Measured properties

Experiments find that As2Os (Pnnm, at 300 K, by optical reflection, on a polycrystal) has an optical gap of 0.9 eV.
Experiment gives Cs3Bi2Br9 (P-3m1, powder, diffuse reflectance) an optical gap of 2.66 eV.